Experimental results

RbCaH3 (Pm-3m) was studied experimentally, and its unit cell equals a = 4.547 Å.
As measured, Zn0.84Ni0.18Pt0.98 (P4/mmm, nanostructure) is found to have a unit cell of c = 3.484 Å.